The accepted value for the band gap of Tl4PbI6 is 2.35 eV.

TlSn2I5 possesses a band gap of about 2.14 eV.

For Tl2Mo6Se6, the band gap is zero.

Tl2SnS3 is known to have a band gap of around 1.44 eV.

InTlSnS4's band gap is approximately 1.8 eV.

TlSbP2S6 is known to have a band gap of 2.34 eV.

TlErP2Se6 exhibits a band gap of around 2.13 eV.

What is the band gap of Tl2Hg3Se4? It is 1.57 eV.

The band gap of ScTlS2 is 1.51 eV.

TlHgCl3 has a 2.74 eV band gap.